The conduction band of strontium hexaboride lies approximately 1.0 eV above its valence band. Boron sulfide is a wide-gap material with a bandgap of about 3.7 eV. Another example is lithium metaborate, with a bandgap of approximately 7.56 eV. What is the bandgap of zirconium monoboride? It has none, as it is a metal. Lutetium nickel borocarbide is a metal ($E_g$ = 0 eV). What is the bandgap of Au5Ba? It has none, as it is a metal. AuPb3 is a metal ($E_g$ = 0 eV). Gold monoselenide has a 0.6 eV bandgap. What is the bandgap of La3Sb4Au3? It is around 0.15 eV. For AuSn2, the bandgap is zero.